The band gap is 3.5 eV in HfNCl, against 3.14 eV in Rb2SnBr3Cl3.

Nd3WO6Cl3 has a band gap of approximately 3.66 eV.

It takes about 3.51 eV to lift an electron across the band gap of CsNiCl3.

Another example is RbCl, with a band gap of 8.29 eV.

FeOCl is known to have a band gap of about 1.9 eV.